The band gap of Zn0.12Mn0.88Ga2Se4 is 2.65 eV.

ZnSe0.5Te0.5 is known to have a band gap of 2.3 eV.

AuZn is a metal, with no band gap.

It takes 3.92 eV to lift an electron across the band gap of Mg0.27Zn0.73O.

Zinc is a metallic conductor, and has no band gap.

Consider zinc sulfide (ZnS), which has a band gap of 3.67 eV.